Experimental results

InSbMoO6 (P21212, powder, orthorhombic layered van der Waals oxide, UV-vis-NIR diffuse reflectance) | experimental | band gap 2.9 eV